composition	bulk modulus (experimental) [GPa]
RbMnF4 (P21/c, powder, 295 K)	49
MgFe2O4 (Fd-3m)	176.3